uranium
Band gap: 0 eV

UGe3
Band gap: 0 eV

UTeO
Band gap: 0 eV

UCoGe
Band gap: 0 eV

URu2Al10
Band gap: 0 eV

UPtGa5
Band gap: 0 eV